Laboratory data

| composition | unit cell, experimental |
|---|---|
| K3LuSi3O9 (Pmn21) | a = 14.011 Å, b = 5.853 Å, c = 12.919 Å, 16.55 Å³ per atom |
| YPS4 (I41/acd) | a = 10.657 Å, c = 18.992 Å, 22.47 Å³ per atom |
| Gd3GaFeS7 (P63, 293 K) | a = 9.693 Å, c = 6.128 Å |
| CuH5C5N2ClO3 (C2/c, 293 K) | 11.11 Å³ per atom |
| Mg2Ni0.9Co0.1 (P6222) | a = 5.21 Å, c = 13.244 Å |
| Cs3CoCl5 (I4/mcm) | a = 9.123 Å, c = 14.499 Å, 33.52 Å³ per atom |
| Ba1.5Sr1.5MgNb2O9 (P-3m1) | a = 5.748 Å, c = 7.03 Å |
| CuH18C4N10Cl2O2 (P-1) | 9.74 Å³ per atom |
| BaCdAsF (P4/nmm, powder) | a = 4.401 Å |
| LiNiFeF6 (P42/mnm) | c = 9.128 Å |
| Ca2Ta2O7 (P3121, powder, hexagonal pyrochlore-related) | a = 7.359 Å, c = 18.118 Å |
| Cu0.087Ag0.913I (F-43m) | a = 6.487 Å |
| Pb0.996S0.976I0.028 (Fm-3m, film) | a = 5.934 Å |
| C12H7NO3 (P-1, 293 K) | 10.20 Å³ per atom |
| LaCr2Si2C (P4/mmm, polycrystal) | a = 4.063 Å, c = 5.43 Å |
| ErFWO4 (P-1) | a = 4.676 Å, c = 6.822 Å |
| PrMn2O5 (Pbam) | a = 7.538 Å, b = 8.632 Å, c = 5.702 Å, 11.60 Å³ per atom |
| KVOPO4 (Pna21, powder, Pna21 setting, 300 K) | a = 12.761 Å, b = 6.366 Å, c = 10.505 Å |
| Ba3Er2P4S16 (Pbcn, 293 K) | a = 19.078 Å, b = 10.241 Å, c = 12.568 Å, 24.56 Å³ per atom |
| NiTe6O13 (R-3, 298 K) | a = 10.152 Å, c = 18.867 Å, 14.03 Å³ per atom |
| MgH2SO5 (C2/c) | 9.88 Å³ per atom |
| Cs6Ho21S34Cl (C2/m, 293 K) | 27.30 Å³ per atom |
| CuAl2O4 (Fd-3m) | a = 8.081 Å |
| Sr2CuO2Cl2 (I4/mmm, K2NiF4-type body-centred tetragonal, 300 K) | a = 3.972 Å, c = 15.613 Å |